Measurements on HfZn2 (Fd-3m) yield a unit cell of a = 7.32 Å, 16.34 Å³ per atom.